What is the band gap of CaCuO2? It is 1.5 eV.

SbTaO4 and Te2P2O9 have band gaps of 3.7 and 4.3 eV, respectively.

How wide is the band gap in LiNb0.94Ta0.06O3? It's around 3.87 eV.